| Compound | Band gap (eV) |
|---|---|
| PrV2Al20 | 0 |
| PrFe4P12 | 0 |
| PrSF | 2.6 |
| PrTi2Al20 | 0 |
| PrVO4 | 3.06 |
| Pr2TeO6 | 3.7 |
| PrFeO3 | 1.99 |
| PrAu2Si2 | 0 |
| PrAg2In | 0 |
| Pr2TeO2 | 2.6 |